CuAlBr3Cl is a wide-gap material. Its band gap is 4.39 eV.

The band gap in CuGaS1.5Se0.5 amounts to 2.29 eV.

YBa2Cu3O6 is characterized by a band gap of 1.7 eV.

The conduction band of CuAgZnSnS4 lies approximately 1.4 eV above its valence band.

UCu5 is a metallic conductor, and has no band gap.

The band gap of SrCuO2 is 1.42 eV.

Nb0.78Ta0.22CuO3 has a band gap of about 1.97 eV.

Cu2HgSnS4 is characterized by a band gap of about 0.9 eV.

CuNb3O8 is a semiconductor whose band gap is approximately 1.3 eV.

For Cu2PHO5, the band gap is 3.2 eV.